Energy gap
- cadmium germanium diphosphide: 1.8 eV
- CsCdYSe3: 2.54 eV
- CdDy2S4: 2.5 eV
- cadmium(II) selenide: 1.74 eV
- CdYb2S4: 2.5 eV
- SrCd2P2: 1.29 eV
- Cu3Cd2In3S8: 1.43 eV
- cadmium tin phosphide (CdSnP2): 1.17 eV
- CsCdTbSe3: 2.67 eV
- cadmium tetraphosphide (CdP4): 1.0 eV